Measured properties

## Ti0.93Nb0.094Al0.976 (P4/mmm)
Measured results
unit cell: c = 4.06 Å

## Gd3Ga5O12 (Ia-3d, powder, cubic garnet, 300 K)
Measured results
unit cell: a = 12.383 Å

## ThMn2Ge2 (I4/mmm, powder)
Measured results
unit cell: a = 4.084 Å, c = 10.93 Å

## Sr2WO5 (Pna21)
Measured results
unit cell: a = 7.246 Å, b = 10.887 Å, c = 5.539 Å

## Sc3InB (Pm-3m)
Measured results
unit cell: a = 4.56 Å, 18.96 Å³ per atom

## YH9C5N2O8 (C2221, 296 K)
Measured results
unit cell: a = 6.675 Å, b = 18.394 Å, c = 8.457 Å, 10.38 Å³ per atom

## Mn4Ta2O9 (P-3c1, powder, trigonal corundum-derived, 298 K)
Measured results
unit cell: a = 5.31 Å, c = 14.29 Å

## Mn16SiC4 (C2/m, 293 K)
Measured results
unit cell: 10.61 Å³ per atom

## Cu6As4S9 (P1)
Measured results
unit cell: 19.20 Å³ per atom

## Tl9TbTe6 (I4/mcm)
Measured results
unit cell: a = 8.871 Å, c = 12.973 Å

## Cd(IO3)2 (P212121, 298 K)
Measured results
unit cell: a = 5.588 Å

## V3Sb2 (R-3m, powder, 295 K)
Measured results
unit cell: a = 5.544 Å, c = 20.353 Å